The bandgap of Ga2Se1.2Te1.8 (1.3 eV) is narrower than that of Hg3Te2I2 (1.93 eV). It takes 1.32 eV to lift an electron across the bandgap of AgGaTe2. The conduction band of Te lies 0.33 eV above its valence band. Another example is CsZnLaTe3, with a bandgap of about 2.12 eV. It takes 0.07 eV to lift an electron across the bandgap of ZrTe5.